Li₂TeS₃
Band-gap energy: 1.95 eV

Hg₅In₂Te₈
Band-gap energy: 0.7 eV

HfGeTe₄
Band-gap energy: 0.6 eV

Rh₂Te
Band-gap energy: 0 eV

cesium hexaiodotellurate (Cs₂TeI₆)
Band-gap energy: 1.5 eV

europium monotelluride
Band-gap energy: 2.0 eV